Bandgap
- NaInS1.5Se0.5: 2.89 eV
- NaYbO2: 4.5 eV